Another example is Na₂BaSnS₄, with a bandgap of 3.27 eV.

Pb₉As₄S₁₅ is a semiconductor whose bandgap is about 1.6 eV.

Hf₃Co(CuS₄)₂ is known to have a bandgap of 0.22 eV.

Lanthanum molybdenum sulfide (LaMo₆S₈) has no bandgap: it is a metal.

How wide is the bandgap in ZnHg₃S₂Cl₄? It's approximately 2.65 eV.

E_g(sulphur) = 2.6 eV.